The conduction band of CsInTe2 lies about 2.16 eV above its valence band. Cadmium thioindate (CdIn2S4) is a semiconductor with a band gap of around 2.28 eV. Ag2In2SiSe6 is known to have a band gap of around 1.68 eV. Another example is AgInSnSe4, with a band gap of about 0.94 eV.